Band gap
- AgNbO3: 2.8 eV
- NbRuB: 0 eV
- Nb4NiSi: 0 eV
- Nb21S8: 0 eV
- NbSe3: 0 eV
- SbNbO4: 3.1 eV